According to lab measurements, BaLiBO3 (P21/c) has a unit cell of 12.51 Å³ per atom.
According to lab measurements, TlF (Fmmm) has a unit cell of a = 5.18 Å, b = 5.495 Å, c = 6.08 Å, 21.63 Å³ per atom.
In the laboratory, RbGeI3 (Pm-3m) shows a unit cell of a = 5.994 Å, 43.07 Å³ per atom.
In the laboratory, SbAsO4 (P21/m) shows a unit cell of 14.65 Å³ per atom.
In the laboratory, Re0.9Ru0.1 (P63/mmc) shows a unit cell of a = 2.753 Å, c = 4.432 Å.
According to lab measurements, NaY0.95Yb0.05W2O8 (I41/a, 293 K) has a unit cell of a = 5.204 Å, c = 11.284 Å.
According to lab measurements, Cr3Ir (Pm-3n) has a unit cell of a = 4.685 Å, 12.85 Å³ per atom.
In the laboratory, NaH3O2 (Pbca, 298.15 K) shows a unit cell of b = 6.069 Å.
According to lab measurements, SnPbS2 (Pnma) has a unit cell of c = 4.269 Å.
According to lab measurements, Ca0.25Sr0.75WO4 (I41/a, nanostructure) has a unit cell of a = 5.385 Å, c = 11.821 Å.
According to lab measurements, KZn13 (Fm-3c) has a unit cell of a = 12.38 Å, 16.94 Å³ per atom.
According to lab measurements, TmTiGe (P4/nmm, powder) has a unit cell of a = 3.988 Å, c = 7.49 Å.